Laboratory data

According to lab measurements, Ca3Ir4Ge4 (I-43m, powder, 293 K) has a unit cell of a = 7.57 Å.
In the laboratory, TbZnPb (P63/mmc, powder) shows a unit cell of a = 4.53 Å, c = 15.93 Å.